Experimental results

Sr2Bi2O5 (Pnma, powder) was studied experimentally, and its unit cell equals a = 14.31 Å. CdC6O4N10H8 (C2/c, 193 K) was studied experimentally, and its unit cell equals 10.6 Å³ per atom. As measured, SbTeI (C2/m) is found to have a unit cell of 34.6 Å³ per atom. AgVO3 (C2/c, powder) was studied experimentally, and its unit cell equals a = 10.45 Å, b = 9.93 Å, c = 5.53 Å. C6H9N3O2 (P21, 5 K) was studied experimentally, and its unit cell equals a = 5.17 Å, b = 7.23 Å, c = 9.5 Å. As measured, Fe2H6S3O15 (P21/c, 298 K) is found to have a unit cell of 10.9 Å³ per atom. As measured, Re3S7Cl7 (P31c) is found to have a unit cell of a = 9 Å, c = 22.49 Å, 23.2 Å³ per atom. As measured, Pr2P2AuO (C2/m, 293 K) is found to have a unit cell of a = 15.04 Å, b = 4.23 Å, c = 9.93 Å. As measured, Ca0.976Er0.024F2.024 (Fm-3m, nanostructure) is found to have a unit cell of a = 5.46 Å. As measured, Mg6Cu16Si7 (Fm-3m) is found to have a unit cell of a = 11.65 Å. Nb12O29 (C2/m) was studied experimentally, and its unit cell equals a = 20.72 Å. PbWO4 (I41/a, 1 K) was studied experimentally, and its unit cell equals a = 5.46 Å, c = 12 Å, 14.9 Å³ per atom.